| Material | Band gap (eV) |
|---|---|
| Sm4Se3O4 | 1.9 |
| Bi2Pd(SeO3)4 | 2.06 |
| Na2CaV4O12 | 2.92 |
| LaNb3O9 | 3.22 |